Table 9. Bandgap of some solids
Material	$E_g$ (eV)
PbTl₂	0
Pb₃O₄	2.14
Tl₄PbI₆	2.35
V₂PbO₆	2.6
YPd₂Pb	0
PbCl₂	4.88
Pb₃P₂S₈	2.4
PbO (tetragonal)	1.9
Pb₄SCl₆	2.5
PbGd₂Te₄	0.46